Values from experiment

compound	unit cell (experimental)
NaC5O7N3H6 (P21/m, 295 K)	10.46 Å³ per atom
RbDy2CuSe4 (Cmcm, 153 K)	a = 4.124 Å, b = 14.083 Å, c = 14.291 Å